Lu3NbO7 possesses a band gap of around 3.8 eV. With a band gap of 4.48 eV, Lu2SO2 is a wide-gap material. The band gap of Ir2Lu is 0 eV, as it is metallic. Eg(LuAG (Lu3Al5O12)) = 7.0 eV. For LuCu2Si2, the band gap is zero. It takes 3.58 eV to lift an electron across the band gap of LiLu(MoO4)2. Lu0.5Tm0.5VO4 is characterized by a band gap of 3.66 eV. LuPd2Si2 is a metallic conductor, and has no band gap. LuNiAl is a metallic conductor, and has no band gap. LuGa3 has no band gap: it is a metal.